Bandgap
- TaON (P21/c): 2.4 eV
- PbTa₄O₁₁: 3.8 eV
- CrTa₃S₆: 0 eV
- Ta₅Si₃: 0 eV
- TbTaO₄: 4.0 eV
- SnTa₃: 0 eV